BaGe₂'s band gap is around 1.0 eV.

The accepted value for the band gap of Ba₂InO₃F is about 4.28 eV.

The band gap is 2.31 eV in Ba₈Sn₄S₁₅, against 2.21 eV in Ba₂Cd₂Cu₂S₅.